Scandium vanadate is a wide-gap material whose band gap is approximately 3.49 eV.

Mg(ScSe2)2 has a band gap of around 2.3 eV.

PdAuScAl is a metal, with no band gap.

For ScCuCa0.01O2, the band gap is about 3.91 eV.

ScMo6S8 is metallic, so its band gap is 0 eV.

The band gap of Sm4GaSbS9 is 2.23 eV.

Ca5Ga2Sb6 is known to have a band gap of approximately 0.43 eV.

Eg(gallium(III) antimonide) = 0.7 eV.

Bi1.5Sb0.5YO4Cl (Eg = 2.1 eV) is a semiconductor.

With a band gap of 4.52 eV, Ba2DySbO6 is a wide-gap material.